By experiment, one obtains for GdAl2Ge2 (P-3m1, powder) a unit cell of a = 4.253 Å, c = 6.716 Å. Measurements on KSb3O5 (P21/c) yield a unit cell of 18.39 Å³ per atom. Measurements on BaCeSn2S6 (Pmc21, 153 K) yield a unit cell of a = 4.066 Å, b = 19.859 Å, c = 11.873 Å, 23.97 Å³ per atom. By experiment, one obtains for V2AlC (P63/mmc, powder) a unit cell of a = 2.91 Å, c = 13.14 Å.